Li3Ge3Se6's bandgap is approximately 2.08 eV. Mo5Ge3 has no bandgap: it is a metal. Consider GeO2 (rutile), which has a bandgap of approximately 4.68 eV. With a bandgap of about 0.8 eV, Ca3GeO is a semiconductor. Na2ZnGe2S6 is characterized by a bandgap of around 3.25 eV. The bandgap of CoGe is 0 eV, as it is metallic.